lutetium aluminium garnet (Lu₃Al₅O₁₂)
Band gap: 7.0 eV

lutetium
Band gap: 0 eV